Band gap
- MgGeP2: 2.0 eV
- GeIrZr: 0 eV
- Cu0.59Ga0.575Ge0.42S2: 2.41 eV
- GeIrLa: 0 eV
- V3Ge: 0 eV
- GeS: 1.65 eV
- PbGa2GeS6: 2.37 eV
- Hf2Ge: 0 eV
- BaHgGeSe4: 2.49 eV
- Mg2Ge0.6Si0.4: 0.75 eV